SbNbO4 has a wider band gap (3.1 eV) than Pr4Se3O4 (1.87 eV).

The conduction band of CaIrO3 lies about 0.34 eV above its valence band.

The accepted value for the band gap of Ca2CuO3 is 1.7 eV.

The band gap of Pr2TeO2 is 2.6 eV.

The band gap of Pb2Ru2O6.5 is 0 eV, as it is metallic.

BiFeWO6 is a semiconductor whose band gap is around 2.35 eV.

Pr3IrO7 is a semiconductor whose band gap is approximately 0.5 eV.

For V2O3, the band gap is approximately 0.6 eV.

The band gap in CoTa2O6 amounts to 3.22 eV.